CsGaSe₃ is known to have a band gap of 2.17 eV.

Cs₂Sn₂Br₃I₃'s band gap is 1.56 eV.

CsPbBr0.9Cl2.1 has a 2.72 eV band gap.

For Cs3Sb1.7Bi0.3Cl9, the band gap is about 2.85 eV.

CsAgPSe₃ is a semiconductor with a band gap of about 2.55 eV.

Cs₃Bi₂Cl₉ and Cs₂NaInCl₆ have band gaps of 3.28 and 4.9 eV, respectively.

What is the band gap of Cs₃Sb₂Br₉? It is 2.36 eV.

What is the band gap of Cs₂AgF₄? It is 2.2 eV.

Cs₃Bi possesses a band gap of 0.5 eV.